The band gap in potassium vanadium trioxide (KVO₃) amounts to 3.1 eV. The band gap of Al₁₀V is 0 eV, as it is metallic. The valence and conduction bands of Ti0.9532V0.0468O2 are separated by approximately 3.12 eV. ScV0.6P0.4O4 is a wide-gap material with a band gap of approximately 3.2 eV. The band gap in zinc metavanadate amounts to 2.09 eV. HfV₂Ga₄ is metallic, so its band gap is 0 eV. What is the band gap of Ti0.9375V0.0625O2? It is around 2.91 eV. Mg₂YVO₆ has a 2.9 eV band gap. Calcium orthovanadate (Ca₃V₂O₈) is characterized by a band gap of 3.55 eV. For lanthanum vanadite, the band gap is approximately 1.1 eV.